According to lab measurements, Ga2Sn2S5 (Pna21) has a unit cell of a = 12.41 Å, b = 6.22 Å, c = 10.88 Å, 23.33 Å³ per atom.
In the laboratory, C4H8ON3Cl (P21/c, 120 K) shows a unit cell of 9.70 Å³ per atom.
According to lab measurements, Ba2CrWO6 (P-62c, 6-layer polytype, powder) has a unit cell of a = 5.7 Å, c = 13.99 Å.
According to lab measurements, Ti4Fe2O (Fd-3m) has a unit cell of a = 11.282 Å, 12.82 Å³ per atom.
In the laboratory, C6H10O3 (C2/c, 293 K) shows a unit cell of 8.58 Å³ per atom.
According to lab measurements, Ca3Co2O6 (R-3c, powder, 295 K) has a unit cell of a = 9.071 Å, c = 10.375 Å.
In the laboratory, ZrSe3 (P21/m) shows a unit cell of a = 5.411 Å, b = 3.749 Å, c = 9.44 Å.
In the laboratory, Tm2CrFeO6 (Pnma, 4 K) shows a unit cell of a = 5.533 Å, b = 7.534 Å, c = 5.23 Å.
According to lab measurements, NaC4O2N7H6 (P21/c, 163 K) has a unit cell of 9.84 Å³ per atom.
In the laboratory, KNb5O13 (Pbcm, 150 K) shows a unit cell of a = 5.672 Å, b = 10.737 Å, c = 16.742 Å, 13.42 Å³ per atom.
In the laboratory, HoPt (Pnma, polycrystal) shows a unit cell of a = 6.932 Å, b = 4.465 Å, c = 5.528 Å.
According to lab measurements, RbUCrO6 (P21/c, 293 K) has a unit cell of 16.04 Å³ per atom.
In the laboratory, BaSi2 (P-3m1, polycrystal) shows a unit cell of a = 4.061 Å, c = 5.293 Å.
In the laboratory, Cu3Nb2O8 (P-1, powder, triclinic, 300 K) shows a unit cell of a = 5.186 Å, b = 5.487 Å, c = 6.018 Å.
In the laboratory, Ta(ICl)2 (Immm, 295 K) shows a unit cell of a = 7.485 Å.
According to lab measurements, NiSb2O6 (P42/mnm, powder, tetragonal trirutile) has a unit cell of a = 4.641 Å, c = 9.223 Å.
According to lab measurements, GdTiGe (I4/mmm, powder) has a unit cell of a = 4.046 Å, c = 15.378 Å.
According to lab measurements, TiO (Fm-3m) has a unit cell of a = 4.293 Å, 9.89 Å³ per atom.
According to lab measurements, NiPS (P213) has a unit cell of a = 5.544 Å.
In the laboratory, PbTi0.9Pd0.1O2.9 (P4mm, doped, tetragonal perovskite) shows a unit cell of a = 3.91 Å.
In the laboratory, Ba2Cu(BO3)2 (Pnma) shows a unit cell of b = 11.29 Å.
According to lab measurements, Cs2P4Pd3O14 (Cmc21, 298 K) has a unit cell of a = 7.606 Å, b = 14.282 Å, c = 14.184 Å, 16.75 Å³ per atom.
According to lab measurements, KMnAgSe2 (I4/mmm) has a unit cell of c = 13.943 Å.
In the laboratory, SrSO4 (Pnma, powder) shows a unit cell of a = 8.36 Å.
According to lab measurements, Sr3ScB3O9 (R-3) has a unit cell of a = 12.135 Å, c = 9.184 Å, 12.20 Å³ per atom.
According to lab measurements, CsLiTiF6 (Pbcn, 295 K) has a unit cell of a = 9.251 Å, b = 11.92 Å, c = 10.271 Å, 15.73 Å³ per atom.
According to lab measurements, H6C5O2F6 (P1, 173 K) has a unit cell of 9.79 Å³ per atom.
In the laboratory, C8H3Cl3N2O2 (P-1, 174 K) shows a unit cell of 13.38 Å³ per atom.
According to lab measurements, Ca2CdSb2 (Pnma, 120 K) has a unit cell of a = 7.254 Å, b = 4.603 Å, c = 17.521 Å, 29.25 Å³ per atom.
In the laboratory, VTe2 (P-3m1, film, 15.7 nm) shows a unit cell of a = 3.66 Å.
In the laboratory, NaNb4Tl3P2O17 (Ama2, 293 K) shows a unit cell of a = 7.346 Å, b = 21.298 Å, c = 9.891 Å, 14.33 Å³ per atom.
According to lab measurements, CoTeMoO6 (P21212) has a unit cell of a = 5.065 Å, b = 5.255 Å, c = 8.859 Å, 13.10 Å³ per atom.